Values from experiment

| formula | value [1], lab-measured |
|---|---|
| Ta (Im-3m, 295 K): Electrical resistance of tantalum at room temperature under a pressure of 20,000 kg/cm2 (1.96 GPa), as the ratio R/R0 to its resistance at 1 atm (below 1 means pressure lowers it; resistance, not corrected to resistivity) | 0.968 |
| MgSiO3 (Pnma, powder, perovskite, 300 K): K0' from third-order Birch-Murnaghan fit with V0 fixed at 162.4 A3 | 3.5 |
| Y2O3 (Ia-3): Asymmetry parameter eta = (V11 - V22)/V33 of the electric field gradient at a trace 111Cd impurity substituting Y on the C site (24d, C2 symmetry) of cubic Y2O3; 0 is axial, 1 is the maximum, uncertainty 0.02 | 0.77 |
| Ta (Im-3m, polycrystal, 295 K): ratio of a polycrystal's electrical resistance at a nearly hydrostatic pressure of 10,000 kgf/cm2 (0.98 GPa) to that at 1 atm, at room temperature, not corrected for the change of the sample's dimensions | 0.984 |
| Ir (Fm-3m, 300 K): Pressure derivative of the bulk modulus B0' = dB/dP of fcc Ir at zero pressure and 300 K, from an equation-of-state fit to cell volume against pressure up to 70 GPa in neon (fitted with V0 = 56.64 A^3 per 4-atom cell and B0 = 341 GPa); positive means it stiffens under compression | 4.7 |
| BiS2 (C2/m, powder, monoclinic high-pressure phase): K0', third-order Birch-Murnaghan fit up to 30 GPa | 7.37 |
| TiOBr (Pmmn, powder, orthorhombic layered oxyhalide, ambient-pressure phase, 300 K): B' at zero pressure from Murnaghan fit | 6.9 |
| SiC (F-43m, 4-layer polytype, 1273 K): Fractional thermal expansion anisotropy at 1000 °C on going from cubic zinc-blende SiC (zero by symmetry) to hexagonal 4H-SiC (P63mc); positive means the basal-plane coefficient exceeds that along c | 0.11 |
| Ag (Fm-3m): Electrical resistance of silver compressed by a pressure of 0.98 GPa (volume ratio V/V0 = 0.99062; not biaxial strain), relative to that at zero pressure, R(P)/R(0); below 1 means compression lowers the resistance | 0.966 |
| Rh (Fm-3m, powder): Pressure derivative of the isothermal bulk modulus, dK/dP at zero pressure and room temperature (positive means stiffening under compression), from a Vinet fit to volumes measured from 0 to 55 GPa, with K0 = 251 GPa | 5.7 |
| LaC2 (I4/mmm, powder, 295 K): Pressure derivative of the bulk modulus, B' = dB/dP at zero pressure, of tetragonal LaC2 from a Birch fit to cell volume against pressure up to 13 GPa at room temperature (positive means stiffening under compression; fitted together with B0 = 76.3 GPa; uncertainty 1.5) | 4.6 |
| AlF3 (R-3c, powder, 295 K): Fluorine fractional coordinate x, site 18e (x, 0, 1/4), when compressed to 39.1 GPa (0.4275 at zero pressure; a smaller x means more rotation of the AlF6 octahedra) | 0.358 |
| CaF2 (Fm-3m, 295 K): Bridgman parameter -(d ln kappa / d ln V) at room temperature, measured under hydrostatic pressure up to 1 GPa (isotropic volume strain, not biaxial strain). Positive means the thermal conductivity rises on compression, here by about 9.2% for each 1% decrease in volume | 9.2 |
| VSe2 (P-3m1, powder, 295 K): Pressure derivative of the bulk modulus, dB/dP at zero pressure, of 1T-VSe2 (positive means stiffening; third-order Birch-Murnaghan fit with B0 = 42.3 GPa) | 9.3 |
| PbS (Fm-3m, powder, alpha, rock salt (B1)): b' from Birch-Murnaghan EOS fit | 4.3 |
| Ca2SnO4 (Pbam, powder, orthorhombic Pb2PtO4-type, 300 K): K0', third-order Vinet EOS | 4.7 |
| Rb (Im-3m): Thermodynamic Grüneisen parameter of rubidium at a pressure of 35 kbar, the asymptotic value to which it falls under compression | 0.5 |
| SrRuO3 (Pnma, film, distorted perovskite, pseudocubic description, 300 K): biaxial in-plane strain versus out-of-plane strain, pseudocubic (001) films | 0.33 |
| KCl (Fm-3m): isothermal Anderson-Grüneisen parameter δT = dln(thermal expansion coefficient)/dln(volume) (positive where compression lowers the expansion coefficient), as one mean over a wide range of temperature, from the bulk modulus's measured fall on heating | 5.92 |
| RbTaO3 (Amm2, powder, 5 K): Relative permittivity of the unchanged orthorhombic Amm2 perovskite phase at 5 K, 1 MHz (reference for the P4mm and Pm-3m phases of the same ceramic) | 200 |
| NaCl (Fm-3m, polycrystal, 300 K): Cell volume of rock-salt NaCl at 11.35 GPa and 300 K relative to that at ambient pressure, V/V0 (below 1 is contraction); pressure derived from simultaneously measured sound speeds and density | 0.7742 |
| HgS (P3121): Pressure derivative of the bulk modulus, B0' = dB/dP (positive means stiffening on compression), of cinnabar HgS, from its cell volume up to 20 GPa, fitted together with B0 = 19.4 GPa | 11.1 |
| CrB2 (P6/mmm): Measured axial ratio c/a of CrB2 compressed to about 100 GPa (the ratio itself, not a change; it is above 1 at ambient pressure and falls with pressure) | 0.96 |
| ZnO (P63mc): g factor, with the field along c, of the unpaired spin of the singly positive oxygen vacancy (the neutral vacancy has no unpaired spin) | 1.9945 |
| Au (Fm-3m, fcc): K0' from Vinet fit with K0 fixed at 167 GPa | 5.9 |
| SiO2 (C2/c, coesite-I (monoclinic)): K', Birch-Murnaghan fit to coesite-I, II and III data | 3.02 |
| CeO2 (Fm-3m, cubic fluorite): K0' from third-order Birch-Murnaghan fit | 5.2 |
| Ce (Fm-3m): Fractional volume decrease (magnitude of dV/V) on going from collapsed fcc alpha-Ce to Cmcm alpha'-Ce at the transition point, about 51 kbar | 0.011 |
| SiO2 (P3121): Third (smallest) principal g factor of the single unpaired electron of the singly positive oxygen vacancy (E'1 centre) in alpha-quartz; the spin sits in an sp3 orbital of one Si atom and its moment is g/2 Bohr magnetons | 2.0003 |
| CuI (F-43m, 120 K): Mode Grüneisen parameter of the zone-centre TO phonon at 120 K, -dln(frequency)/dln(V) (positive means the mode stiffens under pressure), from hydrostatic pressure shifts and a temperature-dependent bulk modulus from earlier work | 2.3 |
| FeSi (P213, powder, B20, 300 K): pressure derivative of K0T | 4.75 |
| KCl (Fm-3m): refractive index near 600 nm of the rock-salt phase compressed to 2.33 GPa (to 1%), against 1.4896 at 1 atm | 1.525 |